The band gap is 2.27 eV for Ta0.5Hf0.5N0.5O1.5, 4.2 eV for SrSiN2, 0 eV for dibarium nitride (Ba2N), 1.15 eV for Sr3.00N0.92O0.060Sb1.00, 3.5 eV for manganese silicon nitride (MnSiN2), 6.42 eV for CH6BF4N3, 4.2 eV for MnC2(SN)2, 2.65 eV for Zn0.51Ga0.49N0.49O0.51, 5.05 eV for trisilicon tetranitride (Si3N4) and 3.4 eV for NdHfO2N.